Band gap
- KC₃: 0 eV
- Mn₃SnC: 0 eV
- SiC (α): 3.0 eV
- C (diamond): 5.47 eV
- PrPt₂B₂C: 0 eV
- benzene (C₆H₆): 8.0 eV
- copper tetracyanonickelate: 2.7 eV
- thorium(IV) carbide: 0 eV
- B4.3C: 2.09 eV
- C₂₄H₅₆BiI₉N₄: 1.58 eV